Ca3Rh4Sn13 has no forbidden gap: it is a metal. RhTa is a metal, with no forbidden gap. RhMo is metallic, so its forbidden gap is 0 eV. For Nb3Rh, the forbidden gap is zero. What is the forbidden gap of HfRh3? It has none, as it is a metal. PRhTa has a forbidden gap of 0 eV. It is a metal. What is the forbidden gap of Mo0.8Rh0.2? It has none, as it is a metal. Rh3Bi14 is a metallic conductor, and has no forbidden gap. LuRh2 is metallic, so its forbidden gap is 0 eV. For CeRhSn2, the forbidden gap is zero.